NaF exhibits a band gap of approximately 11.5 eV. Going from NaSb3F10 to Na2Ca2(CO3)3, the band gap rises from 5.0 eV to 6.05 eV. The conduction band of Na8Eu2(Ge2S6)2 lies about 2.15 eV above its valence band. The conduction band of Cs2NaInCl6 lies approximately 4.9 eV above its valence band. Na4SnSe4 is a semiconductor whose band gap is about 2.17 eV.